CuGaS₂ has a gap of 2.43 eV. Cu2ZnSn0.5Ge0.5S4 possesses a gap of 1.94 eV. LaNi₃Cu₂ is metallic, so its gap is 0 eV. The gap of Cu0.7Zn0.3 is 0 eV, as it is metallic. Cu₅Zn₈ is a metallic conductor, and has no gap. CuTe₂I is characterized by a gap of 1.2 eV.